Cu2ZnSnS1.84Se2.16
Gap: 1.27 eV

niobium triselenide (NbSe₃)
Gap: 0 eV

AgPbBiSe₃
Gap: 0.48 eV

BaIn₂Se₄
Gap: 2.62 eV

SnS0.1Se0.9
Gap: 0.86 eV

SrCdSnSe₄
Gap: 1.54 eV